It takes around 0.11 eV to lift an electron across the gap of Pb0.85Sn0.15Te. Tl2SnTe5 is a narrow-gap material with a gap of approximately 0.25 eV. Sr2Ni0.4Zn0.6TeO6 has a wider gap (3.86 eV) than BiTeBr (0.62 eV). FeSb2Te is a narrow-gap material whose gap is approximately 0.27 eV. Ga2Se0.6Te2.4 has a 1.2 eV gap.